For YbS, the band gap is about 1.0 eV. Zr0.2Ti0.8S3 is a semiconductor whose band gap is about 1.19 eV. CsBa₂GeS₄Cl possesses a band gap of about 3.33 eV. Ta₂NiS₅ is a narrow-gap material. Its band gap is 0.27 eV. Going from TaS₃ to Tl₂Sn₂S₅, the band gap rises from 0.14 eV to 1.17 eV.